For La2O2SO4, the bandgap is around 5.3 eV. The valence and conduction bands of Mo6S3Br6 are separated by approximately 1.64 eV. The valence and conduction bands of TlS are separated by around 0.9 eV. For Rb6(PS5)(P2S10), E_g = 2.3 eV. Another example is Ca2Sb2O2S3, with a bandgap of 2.36 eV. The bandgap in KBiP2S6 amounts to 2.3 eV.